Experimental results

## KBr (Fm-3m): change of the refractive index at 587.6 nm when hydrostatic pressure is raised from 1 bar to 966 bar (negative: the index falls), at 298 K, reproducible to 2e-5
Experimental results
value: 227 × 10⁻⁵